YTaN2O has a bandgap of around 2.1 eV. What is the bandgap of SrTiN2? It is around 1.63 eV. How wide is the bandgap in CH6BF4N3? It's about 6.42 eV. Zn0.07Ga0.93N0.93O0.07 exhibits a bandgap of 2.89 eV.